Band gap
- K₂Cd(SeO₃)₂: 4.77 eV
- La₄Se₃O₄: 1.89 eV
- Sn₂SbSe₂I₃: 1.22 eV
- Ag₂SnSe₃: 0.81 eV
- Cs₂FeP₂Se₆: 2.02 eV
- RbTb₂CuSe₄: 1.62 eV